- CsSm2CuSe4 (Cmcm, 153 K): unit cell (measured) a = 4.207 Å, b = 14.61 Å, c = 14.516 Å
- TiAsRh (Pnma): unit cell (measured) a = 6.334 Å, b = 3.816 Å, c = 7.388 Å, 14.88 Å³ per atom
- Ir0.509Pt0.491 (Fm-3m, 295 K): unit cell (measured) a = 3.883 Å
- CuIn5S8 (Fd-3m): unit cell (measured) a = 10.674 Å
- MgGeH12O6F6 (P21/c): unit cell (measured) 10.17 Å³ per atom
- CrPO4 (Cmcm): unit cell (measured) a = 5.165 Å, b = 7.75 Å, c = 6.131 Å
- Cs3NbO8 (I-42m, powder): unit cell (measured) c = 8.345 Å
- H14PtC6I2N2O2 (P21/c, 100 K): unit cell (measured) 12.06 Å³ per atom
- TiPO4 (P21/m): unit cell (measured) 11.09 Å³ per atom
- CsHoZnTe3 (Cmcm, 153 K): unit cell (measured) a = 4.376 Å, b = 16.721 Å, c = 11.582 Å, 35.31 Å³ per atom
- K2SiF6 (P63mc): unit cell (measured) a = 5.646 Å, c = 9.232 Å
- Cu10Ni49Sn41 (P63/mmc): unit cell (measured) a = 4.118 Å, c = 5.189 Å
- Ca4LaB3O10 (Cm, powder, 295 K): unit cell (measured) a = 8.166 Å, b = 16.076 Å, c = 3.631 Å
- Nd2O3 (Ia-3, powder): unit cell (measured) a = 11.08 Å
- YGa2 (P6/mmm, polycrystal): unit cell (measured) a = 4.197 Å, c = 4.094 Å
- Zr2Al3C4 (P63/mmc, film): unit cell (measured) a = 3.34 Å